The band gap of Ca3AlSb3 is 0.65 eV. Consider zinc antimonate, which has a band gap of 3.38 eV. It takes approximately 0.13 eV to lift an electron across the band gap of DyNiSb. Copper antimony disulphide (CuSbS2)'s band gap is approximately 1.5 eV. Cs4MnSb2Cl12 exhibits a band gap of approximately 2.98 eV. For antimony selenobromide, the band gap is approximately 1.84 eV. Antimony selenoiodide (SbSeI) (Eg = 1.7 eV) is a semiconductor. Zinc tin antimonide (ZnSnSb2)'s band gap is 0.4 eV. U3Sb4Co3 has no band gap: it is a metal. LaRu4Sb12 is metallic, so its band gap is 0 eV.